| Crystal | Eg (eV) |
|---|---|
| NdCoAsO | 0 |
| Co₃Th₇ | 0 |